| Material | Band gap (eV) |
|---|---|
| Cs2SnCl4.86Br1.14 | 4.03 |
| HgBr2 | 3.6 |